Table 9. Band gap of some solids
Material	$E_g$ (eV)
Nb3Rh	0
NbNi2Ga	0
Nb3Be2	0
Pb2NbO2(SeO3)2Cl	3.67
silver metaniobate	2.8
tetrapotassium hexaniobate	3.3